Gd4Sb3 is a metal, with no band gap.

Gd3WO6Cl3 is a wide-gap material. Its band gap is 3.65 eV.

CsHgGdSe3 ($E_g$ = 2.54 eV) is a semiconductor.

How wide is the band gap in Gd3Ga3Al2O12? It's 5.96 eV.

For Gd2SnSe5, the band gap is 1.7 eV.

Going from Gd2Cl3 to BaGdCuSe3, the band gap rises from 0.85 eV to 1.96 eV.

Y2GdSbO7's band gap is around 2.44 eV.

Gd is a metallic conductor, and has no band gap.

Another example is GdScS3, with a band gap of about 2.1 eV.